Cs2UCl6 exhibits an energy gap of 3.17 eV. The energy gap of UAl3 is 0 eV, as it is metallic. UCo2Ge2 is a metal (Eg = 0 eV). The energy gap of UNiGa is 0 eV, as it is metallic. What is the energy gap of UNi2Ga? It has none, as it is a metal. UAsS has no energy gap: it is a metal. UPt2Ge2 is a metal (Eg = 0 eV). UAs2 is metallic, so its energy gap is 0 eV. The energy gap of UNi2In is 0 eV, as it is metallic. U2RhIn8 is metallic, so its energy gap is 0 eV.